For mercury gallium sulfide (HgGa₂S₄), Eg = 2.84 eV.

Vanadium-gallium (V₃Ga) is metallic, so its bandgap is 0 eV.

With a bandgap of 1.69 eV, In1.6Ga0.4HgSe4 is a semiconductor.

It takes about 2.11 eV to lift an electron across the bandgap of Cu0.735Ga0.71Ge0.285S2.

Y₄GaSbS₉ (Eg = 2.06 eV) is a semiconductor.

The bandgap of In0.99Ga0.01As is 0.41 eV.

The accepted value for the bandgap of RbGaGeS₄ is about 3.26 eV.

Nb₅Ga₃ is a metal (Eg = 0 eV).

GaZr₂ is a metal, with no bandgap.

The accepted value for the bandgap of Ga0.8In1.2Se3 is around 2.19 eV.